The valence and conduction bands of Li₂In₂GeSe₆ are separated by 2.3 eV. LiNiPO₄ is characterized by an energy gap of about 5.1 eV. The accepted value for the energy gap of LiNb0.11Ta0.89O3 is 4.01 eV. The conduction band of LiZnN lies approximately 1.98 eV above its valence band. Li₃Bi is known to have an energy gap of 0.7 eV. The energy gap in LiBiO₃ amounts to 1.63 eV. Consider Li₂GeO₃, which has an energy gap of approximately 6.0 eV. LiLuF₄ (Eg = 11.0 eV) is an insulator. Consider Li₂MnO₃, which has an energy gap of approximately 2.17 eV. The valence and conduction bands of Li₂ZnSiS₄ are separated by approximately 3.9 eV.